It takes 2.57 eV to lift an electron across the band gap of Ba2AlSbS5. The band gap in BaMoO4 amounts to 4.43 eV. Take the band gap of Ba2YTaO6 to be 4.6 eV. BaRu4Sb12 is a metal, with no band gap.